Pd17Se15 is a metallic conductor, and has no forbidden gap.

SrPd2Sb2 has a forbidden gap of 0 eV. It is a metal.

For Pd1.5Te2, the forbidden gap is zero.

UPd2In is metallic, so its forbidden gap is 0 eV.

Ta4Pd3Te16 has a forbidden gap of 0 eV. It is a metal.

Palladium is metallic, so its forbidden gap is 0 eV.

The forbidden gap of LaPd2B2C is 0 eV, as it is metallic.

The forbidden gap of Pd16S7 is 0 eV, as it is metallic.

ScPdGe has a forbidden gap of 0 eV. It is a metal.

FePd3 has no forbidden gap: it is a metal.